Gap
- MnCu₂GeSe₄: 1.48 eV
- Cu₂Sn₃S₇: 0.93 eV
- Cu₂OSeO₃: 2.5 eV
- Cu2Ga2.4ZnS5.6: 2.3 eV
- Sr₂InO₃CuS: 2.29 eV
- Cu₃AsS₃: 1.0 eV
- CuBi(PSe₃)₂: 1.2 eV
- Cu₆Si₆O₂₄H₁₂: 3.8 eV
- ScCuS₂: 2.05 eV
- Cu(OH)Cl: 2.4 eV